Forbidden gap
- Ta3Pt: 0 eV
- KTaN2: 2.5 eV
- TaAgSe2O7: 3.55 eV
- K3Ta2AsS11: 2.21 eV